| composition | value [eV], measured |
|---|---|
| CuBr (F-43m, 300 K): Bowing parameter b of the lowest exciton energy E0 (at the fundamental gap) in zincblende CuBr(x)I(1-x) over the whole composition range at room temperature, defined by E0 = x E0(CuBr) + (1-x) E0(CuI) - b x(1-x). Positive b means the alloy lies below the straight line between CuBr (3.03 eV) and CuI (3.06 eV), so replacing a little Br by I lowers E0 | 0.5 |
| Al2O3 (R-3c, film): Band gap of Al2O3 in the monoclinic theta phase (C2/m) instead of corundum (R-3c), for an ultrathin film on NiAl(001); the approximate gap itself, not a shift | 7.4 |
| Sm (R-3m, film): Upper limit on the magnetic exchange splitting of the surface state of a 10-monolayer Sm(0001) film at low temperature; no splitting was resolved, which is taken to show that the divalent top layer is non-magnetic | 0.1 |
| Li2S (Fm-3m, polycrystal): Association enthalpy of a Li vacancy with a Cl dopant on a S site in Li2S, per pair, at 0.10 and 0.33 mol% LiCl; negative means the pair is bound (±0.08 eV) | -0.22 |